Measured properties

When Mn2.43Fe0.47Ca0.12Al1.98Si3O12 (Ia-3d, 298 K) is measured, the shear modulus is 95 GPa.
Researchers measured Ti (P63/mmc) and found that its shear modulus is 43 GPa.
When Mo (Im-3m, polycrystal, 97.3% dense) is measured, the shear modulus is 127 GPa.
When MgCO3 (R-3c) is measured, the shear modulus is 70 GPa.
Researchers measured TiSi2 (Fddd) and found that its shear modulus is 117 GPa.
Researchers measured TiC0.40N0.60 (Fm-3m, 296 K) and found that its shear modulus is 199 GPa.
When Li0.95Mg0.05 (Im-3m, 298 K) is measured, the shear modulus is 4.4 GPa.
When GaN (P63mc) is measured, the shear modulus is 123 GPa.
When Al0.8Co6.32W0.88 (Pm-3m, 5 K) is measured, the shear modulus is 101 GPa.